SbSeBr has a 1.84 eV band gap. MnSb2S4 is known to have a band gap of around 1.0 eV. NaSb3F10 is known to have a band gap of 5.0 eV. La2CuSbS5 is known to have a band gap of approximately 2.06 eV. Consider RuSb2, which has a band gap of 0.3 eV. SbSn is metallic, so its band gap is 0 eV. CdSb is a narrow-gap material whose band gap is 0.45 eV. The accepted value for the band gap of SbO2 is 3.26 eV. Sr3.00N0.92O0.060Sb1.00's band gap is about 1.15 eV. Consider CuPb13Sb7S24, which has a band gap of around 1.44 eV.